ErPdSb has a 0.28 eV band gap.

As3Pd5 is metallic, so its band gap is 0 eV.

The band gap of CePdIn is 0 eV, as it is metallic.

E_g(Bi2Pd(SeO3)4) = 2.06 eV.